Values from experiment

compound, source, static permittivity
Sm3Ga5O12 (Ia-3d), lab-measured, 12.55
"Ba3Ta2ZnO9 (P-3m1, polycrystal, 98% dense)", lab-measured, 29.5
"MgMoO4 (C2/m, polycrystal)", lab-measured, 7
NdScO3 (Pnma), lab-measured, 24.6
"CdF2 (Fm-3m, doped, cubic fluorite, 110.5 K)", lab-measured, 7.3
InP (F-43m), lab-measured, 12.61
Ca0.9Sr0.1MnO3 (Pnma), lab-measured, 42
"Nd2TiMgO6 (P21/c, polycrystal)", lab-measured, 25